PrMo6S8 has a band gap of 0 eV. It is a metal. The conduction band of PrO2 lies approximately 2.0 eV above its valence band. PrMnO3 is a semiconductor with a band gap of 1.0 eV. What is the band gap of praseodymium disilicide (PrSi2)? It has none, as it is a metal. Pr2Rh3Ge5 is a metallic conductor, and has no band gap. PrOs4As12 has no band gap: it is a metal.